Dy4Ti(SeO)4
Bandgap: 0.31 eV

LiCu3TiSe4
Bandgap: 1.86 eV